HgIn2Te4 is characterized by a band gap of 0.86 eV.

YInO3 has a band gap of 3.8 eV.

The band gap of Ce2CoIn8 is 0 eV, as it is metallic.

It takes around 2.8 eV to lift an electron across the band gap of In2O3.

Take the band gap of In2FeS3.6Se0.4 to be 1.33 eV.

LiIn2CuSe4 exhibits a band gap of approximately 1.5 eV.

$E_g$(Cs2InP2S7) = 3.24 eV.

Take the band gap of AgInTe2 to be 0.96 eV.

In3Sn is a metal, with no band gap.

The valence and conduction bands of AgIn5Se8 are separated by 1.1 eV.